Experimental results

compound, source, value [muB]
"Cr2NiO4 (Fd-3m, powder, 2 K): Mean ordered moment per tetrahedral-site (Ni/Cu) atom at 2 K, antiparallel to the net Cr moment, with 20% of the Ni replaced by Cu, against 1.83(9) muB in undoped NiCr2O4 (spinel orthorhombically distorted at 2 K)", experimental, 1.94
"LaMnGe (P4/nmm, powder, 2 K): Ordered moment per Mn atom at 2 K in the observed antiferromagnetic state of LaMnGe (nearest Mn neighbours antiparallel within each (001) layer, magnetic cell doubled along c, moments along c); uncertainty 0.03 muB", experimental, 3.58
"CrAs (Pnma, powder, 1.5 K): Ordered Cr moment in helimagnetic CrAs at ambient pressure and 1.5 K (unstrained reference of a hydrostatic-pressure series)", experimental, 1.73
"Al(FeB)2 (Cmmm, powder, 2 K): Saturation moment at 2 K per transition-metal atom (Fe/Mn average) with Mn on 30% of the Fe sites; 1.19 muB without Mn", experimental, 0.7